With an energy gap of about 2.86 eV, Bi12SnO20 is a semiconductor. What is the energy gap of MnBi? It has none, as it is a metal. ZnBi2O6 exhibits an energy gap of approximately 1.8 eV. It takes around 4.1 eV to lift an electron across the energy gap of Bi4Ge3O12.